YFe2SiC has a band gap of 0 eV. It is a metal. What is the band gap of YBa2Cu3O6? It is 1.7 eV. What is the band gap of YOs4P12? It has none, as it is a metal. For Rh3Si5Y2, the band gap is zero. Y2InSbO7 is a semiconductor whose band gap is 2.62 eV. YIr2Si2 is a metal (Eg = 0 eV).